Reported measurements

- Er (P63/mmc, above the Fermi level, by inverse photoemission): empty 4f level (measured) 2.1 eV